RhSe₃ is a semiconductor with a band gap of 0.7 eV.

Zn0.97Cd0.03Se exhibits a band gap of approximately 2.66 eV.